Some typical values of the bandgap are 0.35 eV for FeGa2.466Al0.534, 2.7 eV for GaFeO₃, 1.9 eV for Ga0.51In0.49P, 3.02 eV for ZnGa₂GeN₄, 0.43 eV for Ca₅Ga₂Sb₆ and 2.35 eV for Ga₄Pb₄GeS₁₂.